| Crystal | Eg (eV) |
|---|---|
| AlPtU | 0 |
| BaPtP | 0 |
| Pt0.5Ni0.5 | 0 |
| CePtSi2 | 0 |